What is the band gap of TeI (α)? It is about 1.32 eV.

Nb₃Se₁₂I has a 0.2 eV band gap.

What is the band gap of RbI? It is approximately 6.1 eV.

Another example is RhI₃, with a band gap of approximately 1.2 eV.